CsInTe2's bandgap is 2.16 eV.

CrPS4 (C2)'s bandgap is about 2.0 eV.

CrFeO3 is a semiconductor with a bandgap of around 1.67 eV.

The bandgap of Na2Cr3As3 is 0 eV, as it is metallic.

Cr3Si is a metal ($E_g$ = 0 eV).

With a bandgap of 0.5 eV, CuCrSnSe4 is a semiconductor.

Consider AgCrO2, which has a bandgap of approximately 1.68 eV.

The accepted value for the bandgap of HoCrO3 is approximately 3.29 eV.

Cs2Cr3As3 is a metal, with no bandgap.

For Cr2Ge2Te6, $E_g$ = 0.6 eV.